The valence and conduction bands of LaFS0.11Se0.89 are separated by about 2.23 eV. Another example is Swarts reagent, with a bandgap of approximately 4.3 eV. The valence and conduction bands of magnesium fluoride (MgF2) are separated by 12.2 eV. EuAgSeF's bandgap is 2.11 eV. The bandgap of lead tetrafluorostannate (3.5 eV) is narrower than that of aluminum fluoride (AlF3) (11.0 eV).